Laboratory data

- UO2 (Fm-3m, film, 20.3 nm, 5 K): Field-induced (not ordered) total moment per U atom at 17 T and 5 K, field along [001], by XMCD, in a 20.3 nm (001) film strained +0.38% in plane (tensile) and -0.53% out of plane. M(H) is linear, with no ferromagnetism; the authors find the response independent of substrate strain: value (lab-measured) 297 1e-3 muB per U